Table 2. Band gap of some solids
Material	Eg (eV)
Cu6Ge6O18	3.47
Ce(AgGe)2	0
Ge5Ir3Y2	0
ScPdGe	0
Cu2CdGeS4	2.05
Ge2Pd2Yb	0